It takes 3.5 eV to lift an electron across the gap of CuSCN.

Consider BaZrN2, which has a gap of around 1.97 eV.

Hg(CNO)2's gap is about 4.4 eV.

How wide is the gap in HfNCl? It's 3.5 eV.

For Ti3N4, $E_g$ = 0.93 eV.

NdHfO2N is a wide-gap material. Its gap is 3.4 eV.

With a gap of around 0.89 eV, Sr3.00N0.97O0.050Bi1.060 is a semiconductor.

BaHfN2 is characterized by a gap of 2.17 eV.

How wide is the gap in Li3GaN2? It's around 4.15 eV.

FeC2(SN)2 has a 3.2 eV gap.